ZrSe3 (P21/m): Shift of the A exciton (lowest direct transition, near 1.75 eV, not the indirect gap) per 1% uniaxial compression along the b axis [010], in a flake about 15 nm thick; negative is a redshift under compression, so the slope against tensile-positive strain is positive | measured | value -78.3 meV per % of compression